BaPd(IO3)4 is a semiconductor whose band gap is 1.97 eV. Cs2TeBr4I2 has a 1.73 eV band gap. Arsenic triiodide is a semiconductor with a band gap of around 2.08 eV. The band gap in CsSnIBr2 amounts to about 1.65 eV. It takes around 1.02 eV to lift an electron across the band gap of cesium titanium(IV) iodide (Cs2TiI6). AgBr0.75I0.25 is known to have a band gap of 2.45 eV. Stannic iodate is a wide-gap material. Its band gap is 3.96 eV. How wide is the band gap in Pb0.1Cd0.9I2? It's 2.96 eV. Ce3I(SiS4)2 ($E_g$ = 2.92 eV) is a semiconductor. AgI (wurtzite) ($E_g$ = 3.0 eV) is a semiconductor.